The band gap is 2.42 eV for CsAgCdS₂, 1.56 eV for Cd0.908Zn0.092Te, 2.43 eV for CdGa₂Se₄, 0.73 eV for LaCd₃P₃, 4.59 eV for Ba₂Cd(BO₂)₆, 0 eV for CdCNi₃, 3.2 eV for Cs₄Cd(BiCl₆)₂, 2.67 eV for CdGa₂S₂Se₂, 2.49 eV for CdAg₂(PS₃)₂ and 3.9 eV for Ca₂CdTeO₆.